| Crystal | Band gap (eV) |
|---|---|
| CeAl2Ga2 | 0 |
| EuGa2Te4 | 1.1 |